The gap of Cs3AuP2Se8 is 2.24 eV. V3Au is a metallic conductor, and has no gap.